| Compound | Bandgap (eV) |
|---|---|
| DyNiSb | 0.13 |
| DyMo6Se8 | 0 |